Measured properties

As measured, C3H2O5N4 (P-1, 296 K) is found to have a unit cell of 11.30 Å³ per atom. Li6UO6 (R-3m) was studied experimentally, and its unit cell equals a = 8.338 Å, c = 7.352 Å, 11.35 Å³ per atom. Si2H2O3 (R-3, 100 K) was studied experimentally, and its unit cell equals a = 9.047 Å, c = 15.162 Å. As measured, La2FeCoO6 (R-3c, 293 K) is found to have a unit cell of a = 5.49 Å, c = 13.236 Å. As measured, IrF4 (Fdd2, powder, 296 K) is found to have a unit cell of b = 9.25 Å. As measured, Ru (P63/mmc, powder) is found to have a unit cell of a = 2.705 Å, c = 4.281 Å. MoS2 (R3m) was studied experimentally, and its unit cell equals a = 3.16 Å, c = 18.45 Å, 17.73 Å³ per atom. CrFeP (Pnma) was studied experimentally, and its unit cell equals a = 5.833 Å, b = 3.569 Å, c = 6.658 Å, 11.55 Å³ per atom. As measured, Ni3Sn2 (Pnma, powder) is found to have a unit cell of a = 7.121 Å, b = 5.193 Å, c = 8.145 Å. As measured, UVO5 (Pbcm) is found to have a unit cell of a = 4.115 Å, b = 12.31 Å, c = 7.19 Å, 13.01 Å³ per atom. As measured, Fe0.5TiS2 (C2/m, powder, monoclinic Cr3S4-type, I12/m1 setting, 300 K) is found to have a unit cell of a = 5.95 Å, b = 3.421 Å, c = 11.497 Å. As measured, SrCd2Sb2 (P-3m1) is found to have a unit cell of a = 4.709 Å, c = 7.822 Å, 30.04 Å³ per atom. UZnNi4 (F-43m, powder) was studied experimentally, and its unit cell equals a = 6.813 Å. Eu2GeSe4 (P21) was studied experimentally, and its unit cell equals 28.02 Å³ per atom. As measured, NdSb (Fm-3m) is found to have a unit cell of a = 6.338 Å, 31.82 Å³ per atom. As measured, NbAgSe2O7 (Cmcm, 293 K) is found to have a unit cell of a = 10.813 Å, b = 7.792 Å, c = 7.363 Å, 14.10 Å³ per atom.